GdMo6S8 is a metallic conductor, and has no band gap. The band gap in Y2GdSbO7 amounts to 2.44 eV. The band gap in BaGdCuSe3 amounts to 1.96 eV. Another example is Gd1.05Sc0.95Se3, with a band gap of around 1.2 eV. Ga2Se1.2Te1.8 has a band gap of 1.3 eV. What is the band gap of YGa2? It has none, as it is a metal.